Some typical values of the bandgap are 2.6 eV for NaBiO3, 3.55 eV for CoGa2O4, 3.76 eV for Sn0.97Ni0.03O2, 3.26 eV for SbO2, 4.07 eV for NaLa(WO4)2, 3.51 eV for Sr3Ti2O5F4, 3.71 eV for LiNb3O8, 2.85 eV for Bi2O2(BO2(OH)), 1.44 eV for K2Fe4O7 and 3.5 eV for CsTaWO6.